Some typical values of the band-gap energy are 2.6 eV for Na2GeSe3, 5.5 eV for NaSc(SeO3)2, 3.49 eV for NaBa4Ge3S10Cl, 2.61 eV for Na3BiO4, 1.85 eV for Na0.75Cu0.25In5S8, 0 eV for NaAlSi, 0 eV for Na, 11.5 eV for NaF, 0 eV for Na8Si46 and 2.48 eV for NaInS0.5Se1.5.